| Material | Forbidden gap (eV) |
|---|---|
| Li3SrMnN3 | 1.11 |
| LiBr | 7.6 |
| LiGaO2 | 5.6 |
| LiZnN | 1.98 |
| LiCu3TiS4 | 2.23 |
| Li0.8Zn0.2Ge1.8Ga0.2N3 | 3.54 |
| LiCdP | 1.3 |
| LiB3O5 | 7.78 |
| LiVO3 | 3.1 |
| LiGaTe2 | 2.31 |